Experimental results

ZrN (Fm-3m, rocksalt) by measurement -> unit cell a = 4.585 Å
Nd2Ni2Cd (P4/mbm) by measurement -> unit cell a = 7.509 Å, c = 3.783 Å
CoP (Pnma) by measurement -> unit cell a = 5.076 Å, b = 3.281 Å, c = 5.599 Å, 11.66 Å³ per atom
UFe2Si2 (I4/mmm) by measurement -> unit cell c = 9.544 Å
C10H9N3 (P-1, 200 K) by measurement -> unit cell 10.40 Å³ per atom
ZnP2O6 (C2/c) by measurement -> unit cell 11.31 Å³ per atom
LuTmV2O8 (I41/amd) by measurement -> unit cell a = 7.047 Å, c = 6.246 Å
TiVO3 (R-3c) by measurement -> unit cell a = 5.017 Å
La2Zn3Ge6 (Cmcm, 293 K) by measurement -> unit cell a = 5.969 Å, b = 24.987 Å, c = 5.958 Å, 20.20 Å³ per atom
C9H10ClNO2 (P-1, 120 K) by measurement -> unit cell 9.97 Å³ per atom
CoCN2 (P63/mmc, 293 K) by measurement -> unit cell a = 3.213 Å
La3TeC2 (P21/m, 290 K) by measurement -> unit cell a = 4.358 Å, b = 10.208 Å, c = 7.106 Å
BaTiS3 (P63cm, hexagonal room-temperature phase, 300 K) by measurement -> unit cell a = 11.671 Å, c = 5.833 Å
Cs2ZnCl4 (Pnma, powder, orthorhombic, Pnma setting, 300 K) by measurement -> unit cell a = 9.765 Å, b = 7.411 Å, c = 12.991 Å
BaTeO3 (P21/m) by measurement -> unit cell a = 4.633 Å, b = 5.943 Å, c = 7.104 Å
BaCrF5 (P212121) by measurement -> unit cell c = 13.932 Å
ErSi (Cmcm) by measurement -> unit cell a = 4.195 Å, b = 10.353 Å, c = 3.779 Å, 20.52 Å³ per atom
LiCaAs (Pnma) by measurement -> unit cell a = 7.233 Å, b = 4.313 Å, c = 7.895 Å
C6H4ClN (P21/c, 298 K) by measurement -> unit cell 11.27 Å³ per atom
HfSiSe (P4/nmm) by measurement -> unit cell a = 3.63 Å, c = 8.32 Å
Ca2InN (Cmcm) by measurement -> unit cell a = 3.532 Å, b = 20.204 Å, c = 4.969 Å, 22.16 Å³ per atom
PH10C3NO3 (P21, 150 K) by measurement -> unit cell 8.53 Å³ per atom
Fe3C (Pnma, 20 K) by measurement -> unit cell a = 5.085 Å, b = 6.736 Å, c = 4.514 Å, 9.66 Å³ per atom
Lu2O2S (P-3m1, powder) by measurement -> unit cell c = 6.489 Å
MgTi (Im-3m) by measurement -> unit cell a = 3.42 Å
Sm2Co3Al9 (Cmcm, powder) by measurement -> unit cell a = 12.826 Å
BiH12C6S4BrN2 (P21/c, 100 K) by measurement -> unit cell 13.02 Å³ per atom
Si2Ni (Fm-3m) by measurement -> unit cell a = 5.406 Å, 13.17 Å³ per atom
Co2Ti0.2V0.8Al (Fm-3m) by measurement -> unit cell a = 5.784 Å
C27H29Si (P-1, 90 K) by measurement -> unit cell 9.40 Å³ per atom
AgF2 (Pbca, orthorhombic Pbca) by measurement -> unit cell a = 5.568 Å, b = 5.831 Å, c = 5.101 Å
RbPr2CuSe4 (Cmcm, 293 K) by measurement -> unit cell b = 14.505 Å